For Ca2FeClO3, Eg = 2.19 eV.

V8C7 is metallic, so its band gap is 0 eV.

Another example is C8H6Cl2N2, with a band gap of 3.8 eV.

ThC has a band gap of 0 eV. It is a metal.